For Pb3.0SBr2.6I1.5, the band gap is around 2.33 eV.

LaPb3 is a metal (Eg = 0 eV).